- CePt3P (P4/nmm, powder, tetragonal antiperovskite, 300 K): unit cell (experimental) a = 5.712 Å, c = 5.468 Å
- Mn3Al10 (P63/mmc): unit cell (experimental) a = 7.543 Å, c = 7.898 Å
- Na3NiF6 (P21/c): unit cell (experimental) a = 5.44 Å, b = 5.67 Å
- PrV2IO9 (Pbcm, 100 K): unit cell (experimental) a = 7.001 Å, b = 14.445 Å, c = 7.234 Å, 14.07 Å³ per atom
- Si3N4 (P63): unit cell (experimental) a = 7.595 Å, c = 2.902 Å, 10.36 Å³ per atom
- MgAl2O4 (Fd-3m): unit cell (experimental) a = 8.081 Å, 9.42 Å³ per atom
- K3Nb3B2O12 (P31m): unit cell (experimental) a = 8.753 Å, c = 3.966 Å, 13.16 Å³ per atom
- BaSnF4 (P4/nmm, powder, tetragonal ordered fluorite-type): unit cell (experimental) a = 4.354 Å
- Ag2PbO2 (C2/c): unit cell (experimental) b = 8.704 Å
- Sb2C4O5F12 (C2/c): unit cell (experimental) 14.76 Å³ per atom
- H11C4SNO2 (Pmn21, 100 K): unit cell (experimental) a = 7.733 Å, b = 6.629 Å, c = 6.587 Å, 8.89 Å³ per atom
- Nb0.762B2 (P6/mmm, 295 K): unit cell (experimental) a = 3.102 Å, c = 3.32 Å